Mo6S8 is a metallic conductor, and has no forbidden gap.

For AsI3(S8)3, $E_g$ = 2.31 eV.

Cu3DyS3 ($E_g$ = 1.6 eV) is a semiconductor.

For Cs(SbS2)2, $E_g$ = 2.05 eV.

The conduction band of SnS1.2Se0.8 lies 1.71 eV above its valence band.

The conduction band of Gd2S3 lies 2.55 eV above its valence band.

Ag2BaSiS4 has a wider forbidden gap (2.2 eV) than CuInS2 (1.53 eV).

Cr2S3 exhibits a forbidden gap of 0.9 eV.

Li2PbGeS4 is known to have a forbidden gap of approximately 2.41 eV.